Table 9. Band gap of some solids
Material	E_g (eV)
Zn0.33Cd0.67Se	1.99
CdTe	1.48
Cd2BiVO6	2.78
Cu2CdGeS3.2Se0.8	1.88
CdI2	3.5
CsCdBr3	4.1